Table 3. Band gap of some solids
Material	Eg (eV)
Lu2SO2	4.48
YCuOSe	2.58
LiIn(IO3)4	4.27
CuTaO3	2.23